Measured properties

InN (P63mc, by optical absorption) was studied experimentally, and its pressure slope of the gap equals 30 meV/GPa.